| compound | unit cell, lab-measured |
|---|---|
| Sc3OsC4 (Immm, 293 K) | a = 3.33 Å, b = 4.48 Å, c = 12.36 Å, 11.5 Å³ per atom |
| EuAlSi (P6/mmm, hexagonal AlB2-type, 160 K) | a = 4.22 Å, c = 4.53 Å |
| GaNi (Pm-3m) | a = 2.89 Å, 12.0 Å³ per atom |
| U2Fe2Sn (P4/mbm) | c = 3.45 Å |
| C10H14KO17Tb (Cmc21, 293 K) | a = 16.03 Å, b = 12.51 Å, c = 8.45 Å, 9.9 Å³ per atom |
| C7H4Br2O (P21/m, 123 K) | 13.0 Å³ per atom |
| OsC4ClO4 (P212121) | a = 9.36 Å, b = 9.88 Å, c = 16.01 Å, 18.5 Å³ per atom |
| RbH3Se2O6 (P212121) | a = 5.9 Å, b = 6.24 Å, c = 17.91 Å, 13.7 Å³ per atom |
| TlSb (Pm-3m) | a = 3.86 Å, 28.8 Å³ per atom |
| USeO6 (P21/c) | 15.4 Å³ per atom |
| MnSb2O6 (P321, trigonal chiral P321, 50 K) | a = 8.78 Å, c = 4.72 Å |
| NaNp3F13 (P63/mmc) | a = 8.02 Å, c = 16.51 Å, 13.5 Å³ per atom |
| Dy2Rh3Ga (R-3m, polycrystal) | a = 5.57 Å |
| H14AuC6IN2O2 (Pnma, 153 K) | a = 17.98 Å, b = 6.52 Å, c = 9.63 Å, 10.9 Å³ per atom |
| NaZrCuS3 (Cmcm) | a = 3.69 Å, b = 12.84 Å, c = 9.73 Å |
| CdPd3O4 (Pm-3n) | a = 5.74 Å, 11.8 Å³ per atom |
| AmRh3 (Pm-3m, powder) | a = 4.1 Å |
| Zn0.99Ga0.01O (P63mc, doped, wurtzite) | c = 5.21 Å |
| Ag6Te4W3O20 (C2/c, 293 K) | 14.4 Å³ per atom |
| CsPr2CuSe4 (Cmcm, 293 K) | a = 4.26 Å |
| Rb3U3Ge2O13 (P-62c, 293 K) | a = 9.8 Å, c = 8.42 Å, 16.7 Å³ per atom |
| ZrFe2 (Fd-3m, polycrystal) | a = 7.08 Å |
| CuCrS2 (R3m, powder, layered rhombohedral R3m) | a = 3.48 Å, c = 18.68 Å |
| C2H2O2N (P21/c, 296 K) | 11.0 Å³ per atom |
| La3Co4Sn13 (Pm-3n, 295 K) | a = 9.64 Å |
| LuNbO4 (C2/c) | a = 6.98 Å, b = 10.83 Å, c = 5.04 Å |
| C3H5NS2 (P-1, 150 K) | a = 5.48 Å, b = 6.5 Å, c = 7.68 Å |
| Dy3InN (Pm-3m) | a = 4.79 Å |
| SrAg1.12Zn0.88 (Imma) | a = 4.77 Å, b = 7.81 Å, c = 8.1 Å |
| Na0.9K0.1MgF3 (Pnma, 293 K) | a = 5.5 Å, b = 7.71 Å, c = 5.41 Å |
| Fe0.7Co0.3Si (P213, cubic B20, 300 K) | a = 4.48 Å |
| BaCaC2O6 (P31m) | a = 17.44 Å, c = 6.13 Å, 13.4 Å³ per atom |